Ga3Zr
Bandgap: 0 eV

strontium gallate (SrGa2O4)
Bandgap: 4.7 eV

CuGa0.3Al0.7O2
Bandgap: 2.1 eV

Ga0.938In0.062As0.059Sb0.941
Bandgap: 0.64 eV

Zn3GaInS6
Bandgap: 3.26 eV

LiGa0.55In0.45Te2
Bandgap: 1.84 eV